The conduction band of Ga0.8In1.2Se3 lies about 2.19 eV above its valence band.

For Cs2CdSn3Se8, Eg = 2.16 eV.

Pb0.94Ge0.06Se has a 0.28 eV band gap.

Ytterbium monoselenide (YbSe) is known to have a band gap of around 1.35 eV.

The conduction band of Cs2Ga2Se5 lies approximately 2.08 eV above its valence band.

With a band gap of approximately 2.14 eV, SrZnSnSe4 is a semiconductor.

PbBi2Se4's band gap is about 0.32 eV.

Another example is CsCu5Se3, with a band gap of approximately 1.4 eV.

Another example is Fe2SiSe4, with a band gap of 0.66 eV.

The band gap in BaFe2Se3 amounts to 0.25 eV.